- C (P63/mmc, monolayer, monolayer graphene): uniaxial strain coefficient (not pressure) of G- (E2g component parallel to strain), tension: value (measured) -31.4 cm-1/%
- C (P63/mmc, monolayer, graphene monolayer): 2D' peak shift per uniaxial strain (not pressure), 514 nm excitation, substrate Poisson ratio 0.33: value (measured) -35 cm-1/%
- C (P63/mmc, few layer, 2 layers, Bernal (AB) stacked bilayer): G- sub-band shift per percent uniaxial tensile strain (not pressure): value (measured) -31.3 cm-1/%
- C (P63/mmc, monolayer, monolayer graphene): uniaxial strain coefficient (not pressure) of 2D band, compression at zero strain, 785 nm excitation: value (measured) 55 cm-1/%
- P (Cmce, few layer, black phosphorus (orthorhombic, puckered layers)): uniaxial strain coefficient (not pressure), B2g, armchair compressive, magnitude of blue-shift: value (measured) 0.88 cm-1/%
- C (P63/mmc, monolayer, monolayer graphene): 2D peak shift per percent equibiaxial strain (strain, not pressure, coefficient): value (measured) -148.2 cm-1/%
- C (P63/mmc, monolayer, monolayer graphene): G peak (E2g) shift per percent equibiaxial strain (strain, not pressure, coefficient): value (measured) -62.3 cm-1/%
- P (Cmce, few layer, orthorhombic black phosphorus (A17), 300 K): uniaxial strain coefficient (not pressure) of B2g mode, tensile strain 34 deg from armchair: value (measured) -1.4 cm-1/%
- P (Cmce, few layer, black phosphorus (orthorhombic, puckered layers)): uniaxial strain coefficient (not pressure), Ag1, armchair compressive, magnitude of blue-shift: value (measured) 1.78 cm-1/%
- P (Cmce, few layer, black phosphorus (orthorhombic, puckered layers)): uniaxial strain coefficient (not pressure), B2g, zigzag compressive, magnitude: value (measured) 5.27 cm-1/%
- C (P63/mmc, monolayer, monolayer graphene): uniaxial strain coefficient of the 2D peak in compression near zero strain (absolute strain, so positive): value (measured) 59 cm-1/%
- P (Cmce, film, 3 layers): Shift of the Ag1 Raman mode of 3-layer black phosphorus per 1% of in-plane biaxial strain, tensile positive (the mode softens under tension); strains within about ±0.3%: value (measured) -5.17 cm-1/%
- C (P63/mmc, monolayer, graphene monolayer): 2D band higher-frequency component, initial shift rate per % uniaxial tensile strain (below about 0.2%): value (measured) -44.7 cm-1/%
- C (P63/mmc, monolayer, graphene monolayer): G+ mode shift rate per % uniaxial tensile strain (not pressure): value (measured) -9.6 cm-1/%
- C (P63/mmc, monolayer, graphene monolayer): 2D band lower-frequency component, shift rate per % uniaxial tensile strain (flake F1): value (measured) -46.8 cm-1/%